Ba₃In₂Cu₂Se₂O₅ exhibits a band gap of approximately 1.32 eV.

LaBiSSeO's band gap is 0.5 eV.

Mg₃Al₂Si₃O₁₂ possesses a band gap of around 8.7 eV.

The conduction band of Tb₄O₄Se₃ lies around 1.38 eV above its valence band.

With a band gap of 3.9 eV, Ag₂Ta₄O₁₁ is a wide-gap material.

Take the band gap of LaZnPO to be about 1.5 eV.

The accepted value for the band gap of C₈H₂₂N₂OBi₂I₈ is 1.91 eV.

Another example is lanthanum scandium oxide (LaScO₃), with a band gap of 6.0 eV.

For sodium nitrite, the band gap is about 3.14 eV.

E_g(V₂Zn₃O₈) = 2.96 eV.